Another example is CsGaSe3, with a band gap of around 2.17 eV.

Consider Cu2CeSe3, which has a band gap of approximately 0.22 eV.